Table 4. Band-gap energy of some solids
Material	E_g (eV)
Ba₄Ge₃S₉Cl₂	2.91
BaBiSe₃	0.9
Ba₂ZrTiO₆	3.3
Ba₂FeBiS₅	1.28
BaTeO₃ (P21/m)	3.7
BaSe	3.7